The band gap is 2.62 eV in BaIn2Se4, against 1.3 eV in CdCr2Se4.

It takes 1.95 eV to lift an electron across the band gap of RbPAuSe3.

GeS0.79Se0.21 is known to have a band gap of about 1.49 eV.

GeS0.46Se0.54 possesses a band gap of 1.36 eV.

With a band gap of about 0.7 eV, CrSbSe3 is a semiconductor.